compound, source, value [mole fraction of CuSbS2]
"InCuS2 (I-42d, polycrystal): Solubility limit of Sb in place of In in chalcopyrite CuInS2, as the mole fraction of CuSbS2, in alloys annealed at 683 K and examined at room temperature; beyond it chalcostibite CuSbS2 separates", experimental, 0.059